Energy gap
- CsInSnS4: 2.92 eV
- CdSnAs2: 0.26 eV
- K2HgSnSe4: 2.01 eV
- CaSnO3: 4.4 eV
- Pb0.94Sn0.06Se0.94Te0.06: 0.16 eV
- Cs2SnI2Cl2: 2.62 eV
- PdSn: 0 eV
- Pb0.8Sn0.2Te: 0.2 eV
- CeRhSn: 0 eV
- Ti6Sn5: 0 eV